Take the bandgap of LaOCuS to be approximately 3.1 eV.

Cu2GeS1.8Se1.2 is a semiconductor with a bandgap of 1.43 eV.

The valence and conduction bands of CuFeO2 are separated by approximately 1.5 eV.

With a bandgap of around 1.65 eV, CuBiS2 is a semiconductor.

It takes 1.27 eV to lift an electron across the bandgap of Cu2ZnSnS1.84Se2.16.

Eg(Ba3Sc2Cu2Se2O5) = 3.09 eV.